NiAg2O2 (C2/m, from a fit below 260 K, from the magnetic susceptibility, on a powder) by measurement -> Curie-Weiss temperature -33 K
NiH4C6SN2Cl2 (Pmma, give or take 2, fitted above 150 K, from the magnetic susceptibility, on a powder) by measurement -> Curie-Weiss temperature 22 K